The band gap is 2.82 eV in Ce₃Br(SiS₄)₂, against 2.77 eV in Ce₃Cl(SiS₄)₂.

CeIn₃ has a band gap of 0 eV. It is a metal.

The band gap of Ce₂Zn₁₇ is 0 eV, as it is metallic.

CeRu₂Si₂ is a metallic conductor, and has no band gap.

CeRu₄As₁₂ is a narrow-gap material with a band gap of about 0.1 eV.